Laboratory data

CdBi4Pb2S9 (C2/m, 293 K) was studied experimentally, and its unit cell equals 24.61 Å³ per atom.
Co6Mo6C (Fd-3m, powder, 295 K) was studied experimentally, and its unit cell equals a = 10.907 Å.
As measured, SrPd2Bi2 (P21/m) is found to have a unit cell of a = 4.886 Å.
NbMnGa (P63/mmc) was studied experimentally, and its unit cell equals a = 4.994 Å.
PtSn4 (Ccce, 298 K) was studied experimentally, and its unit cell equals c = 6.382 Å.
Ti0.99Ru0.01O2 (I41/amd, nanostructure) was studied experimentally, and its unit cell equals a = 3.787 Å.
Bi4Ge1.62Si1.38O12 (I-43d) was studied experimentally, and its unit cell equals a = 10.431 Å.
OsSi (P213, powder) was studied experimentally, and its unit cell equals a = 4.728 Å.
Te2H2O3F4 (Fdd2) was studied experimentally, and its unit cell equals a = 11.623 Å, b = 20.902 Å, c = 4.759 Å, 13.14 Å³ per atom.
Ho3.52RhMg1.48 (F-43m) was studied experimentally, and its unit cell equals a = 13.557 Å.
As measured, Sr3SiO (Pnma) is found to have a unit cell of a = 7.117 Å.
As measured, CeAlSi0.6Ge0.4 (I41md) is found to have a unit cell of a = 4.263 Å, c = 14.618 Å.
As measured, EuIr2 (Fd-3m) is found to have a unit cell of a = 7.565 Å.
As measured, Zn13Fe (C2/m, 293 K) is found to have a unit cell of 14.66 Å³ per atom.
GeTe0.5Se0.5 (R3m) was studied experimentally, and its unit cell equals a = 4.056 Å, c = 10.526 Å.
CeGa3Pd2 (P6/mmm) was studied experimentally, and its unit cell equals a = 5.396 Å, c = 4.254 Å, 17.88 Å³ per atom.
As measured, C7H11ClN2OS (C2, 173 K) is found to have a unit cell of 10.41 Å³ per atom.
Mn3.95Zn0.024Fe0.014Ca0.014Be3Si3SO12 (P-43n) was studied experimentally, and its unit cell equals a = 8.291 Å.
Fe2C (Pnnm, nanostructure) was studied experimentally, and its unit cell equals b = 4.704 Å.
Nb0.6Ti0.4Se2 (P-3m1) was studied experimentally, and its unit cell equals a = 3.498 Å, c = 6.132 Å.
K2SrP4O12 (I-4) was studied experimentally, and its unit cell equals a = 7.445 Å, c = 10.17 Å, 14.83 Å³ per atom.
CeAgGe (P63mc) was studied experimentally, and its unit cell equals a = 4.544 Å, c = 7.711 Å, 22.98 Å³ per atom.
Ni3B7IO13 (F-43c) was studied experimentally, and its unit cell equals a = 12.037 Å, 9.08 Å³ per atom.
UO2 (Fm-3m, powder, fluorite) was studied experimentally, and its unit cell equals a = 5.471 Å.
GaSnBO4 (Pnma, powder) was studied experimentally, and its unit cell equals b = 5.84 Å.
As measured, H5C6NO3 (P21/c, 293 K) is found to have a unit cell of 9.76 Å³ per atom.
MnP2H24C4N4Cl4O6 (P21/c, 293 K) was studied experimentally, and its unit cell equals 9.56 Å³ per atom.
As measured, NaLaSiSe4 (P21/c, 298 K) is found to have a unit cell of b = 10.922 Å.
PtBi2 (Pa-3, pyrite-type cubic (beta)) was studied experimentally, and its unit cell equals a = 6.702 Å.
As measured, Al2CdS4 (Fd-3m, powder) is found to have a unit cell of a = 10.24 Å.
PH3O4 (P212121, 295 K) was studied experimentally, and its unit cell equals a = 4.665 Å, b = 8.606 Å, c = 14.593 Å, 9.15 Å³ per atom.
BaAgBi (P63/mmc, 293 K) was studied experimentally, and its unit cell equals a = 4.942 Å, c = 9.125 Å, 32.17 Å³ per atom.